FeBr2 (P-3m1): Exchange constant 2J2 between second-neighbour Fe spins within a triangular layer, as a frequency (energy/h), from measured spin waves described by an effective S = 1 Hamiltonian; negative favours antiparallel spins (uncertainty 0.006 THz) by measurement -> value -0.051 THz